| Material | E_g (eV) |
|---|---|
| thallium monobromide | 2.68 |
| tin dibromide (SnBr₂) | 3.4 |
| CsCu₂Br₃ | 3.89 |
| Hg₂TeBr₃ | 2.03 |
| antimony sulfobromide (SbSBr) | 2.22 |
| Cs2SnCl2.68Br3.32 | 3.55 |
| CsSnCl1.5Br1.5 | 2.26 |
| CsPbBr₂Cl | 2.57 |
| Cs3Bi2Br6.75Cl2.25 | 2.67 |
| Cs2SnI3.18Br2.82 | 1.52 |